Ni5Zr has a band gap of 0 eV. It is a metal. BaHf0.057Zr0.943S3 is a semiconductor. Its band gap is around 1.87 eV. BaZrO3 is characterized by a band gap of around 5.3 eV. E_g(Ti0.95Zr0.05O2) = 2.81 eV.